The bandgap of C5H6IN3O2 is about 2.53 eV.

Take the bandgap of Si6O3H6 to be approximately 2.6 eV.

Consider InOOH, which has a bandgap of 3.7 eV.

The valence and conduction bands of U3F12(H2O) are separated by 3.8 eV.

Cu1.96Zn0.99Ge0.28Si0.74Se4 possesses a bandgap of about 1.86 eV.

Eg(Mg0.375Mn0.625GeN2) = 2.7 eV.